The valence and conduction bands of vanadium(III) iodide are separated by around 0.7 eV. Zinc(II) iodide has a 4.75 eV forbidden gap. For bismuth telluride iodide (BiTeI), the forbidden gap is approximately 0.38 eV. The accepted value for the forbidden gap of Bi4Cl3IO4 is 2.24 eV. Cs4PbI6 is a wide-gap material. Its forbidden gap is 3.38 eV. For Bi4O5I2, $E_g$ = 2.18 eV.